{"formula": "SnS (Pnma, 295 K): Pressure coefficient dE/dP of the indirect gap of SnS (1.076 eV) for light polarized along the authors' in-plane a axis, under pressure up to 40 kbar rather than biaxial strain; negative means compression narrows the gap", "source": "measured", "value [meV/kbar]": -5.6}
{"formula": "ZnS (F-43m): Hydrostatic pressure coefficient dEg/dP of the direct (Gamma to Gamma) band gap of zinc-blende ZnS; positive means the gap widens under pressure", "source": "measured", "value [meV/kbar]": 5.8}
{"formula": "MoSe2 (P63/mmc): Hydrostatic pressure coefficient of the A exciton (lowest direct transition at K, not the indirect gap) of bulk 2H-MoSe2, below 20 kbar at room temperature (positive means the energy rises with pressure)", "source": "measured", "value [meV/kbar]": 2.3}
{"formula": "AlSb (F-43m): Slope with hydrostatic pressure, near ambient pressure, of the binding energy of the dilute Se donor in AlSb (Se normally on the Sb site, not Al), followed through its infrared lines; negative means the level moves closer to the conduction band under compression", "source": "measured", "value [meV/kbar]": -1.8}